| Crystal | Bandgap (eV) |
|---|---|
| ZnLu2S4 | 3.7 |
| Ba2FeSbS5 | 0.95 |